{"formula": "FeRh (Pm-3m, B2 (CsCl type))", "source": "measured", "magnetic order": "antiferromagnetic"}
{"formula": "TmAl2 (Fd-3m, at 2 K, by magnetisation measurements, on a polycrystal)", "source": "measured", "magnetic order": "ferromagnetic"}